Zn0.9Ge0.9Ga0.2N2 is a wide-gap material whose band gap is about 3.05 eV.

With a band gap of 3.1 eV, ZnDy2S4 is a wide-gap material.

YbPd is a metal (Eg = 0 eV).

The band gap of YbAl3 is 0 eV, as it is metallic.

The accepted value for the band gap of ZnYb2S4 is approximately 2.5 eV.

YbSe and NaYbSe2 have band gaps of 1.35 and 1.9 eV, respectively.

The band gap of Yb is 0 eV, as it is metallic.

YbV2BiO8 is characterized by a band gap of about 2.6 eV.

The band gap of YbOs4Sb12 is 0 eV, as it is metallic.